IrP2
Bandgap: 1.1 eV

TlErP2Se6
Bandgap: 2.13 eV